Cu₃AsSe₄ (I-42m) is known to have a band gap of approximately 0.88 eV. Cu₂CeSe₃ is a narrow-gap material whose band gap is around 0.22 eV. CsCuPSe₃ is characterized by a band gap of 2.44 eV. The band gap of CuGaSnSe₄ (1.42 eV) is narrower than that of CuAlCl₄ (4.39 eV). LiCu₃TiTe₄ is a semiconductor with a band gap of around 1.34 eV.